Values from experiment

ZnS (F-43m, zincblende, measured value quoted from literature, 19 K) | lab-measured | band gap 3.9 eV
Bi1.5Sb0.5Te1.7Se1.3 (R-3m, infrared reflectance and ellipsometry, 295 K) | lab-measured | band gap 0.3 eV
Na2IrO3 (C2/m, monoclinic layered honeycomb, angle-integrated photoemission with in-situ potassium deposition, 130 K) | lab-measured | band gap 0.3 eV
Pb0.9978Ca0.0022S (Fm-3m, film, optical absorption edge, 295 K) | lab-measured | band gap 0.4 eV
GeS0.34Se0.66 (Pnma, diffuse reflectance) | lab-measured | band gap 1.3 eV
P (Cmce, black phosphorus (orthorhombic, layered), FTIR reflectivity, 12 K) | lab-measured | band gap 0.3 eV
Sr2V2O7 (P-1, powder, UV-visible absorption edge) | lab-measured | band gap 3.0 eV
Gd2O3 (Ia-3, nanostructure, diffuse reflectance) | lab-measured | band gap 5.0 eV
Fe2O3 (R-3c, film, corundum (alpha), UV-Vis absorption) | lab-measured | band gap 1.9 eV
AsS (P21/c, photoconductivity threshold) | lab-measured | band gap 2.4 eV
Zn(SbO3)2 (P42/mnm, powder, UV-vis diffuse reflectance) | lab-measured | band gap 3.4 eV
LiLaSiS4 (Ama2) | lab-measured | band gap 3.7 eV
Li0.9Zn0.1Ge1.9Ga0.1N3 (Cmc21, diffuse reflectance) | lab-measured | band gap 3.7 eV
MoSe2 (P63/mmc) | lab-measured | band gap 1.1 eV
CaZn2N2 (P-3m1, ceramic, trigonal, isostructural to CaMg2N2, photoluminescence, 10 K) | lab-measured | band gap 2.0 eV
HfS2 (P-3m1, 1T octahedral layered) | lab-measured | band gap 2.0 eV